Laboratory data

TiO2 (P42/mnm, film): Room-temperature in-plane saturation magnetisation of an oxygen-deficient rutile TiO2 film with about 4% of O replaced by N (approximate), up from about 5 emu/cm3 in the undoped film by measurement -> value 30 emu/cm3